Table 4. Band gap of some solids
Material	Eg (eV)
LaGaS2O	3.0
potassium calcium niobate	3.5
tellurium(VI) oxide	3.25
ceria (CeO2)	3.2
Sr3GeOS4	4.1
Pr2TeO2	2.6
gadolinium stannate (Gd2Sn2O7)	4.9
iron chromite	2.5
BaNbO(IO3)5	3.64
bismuth iridate	0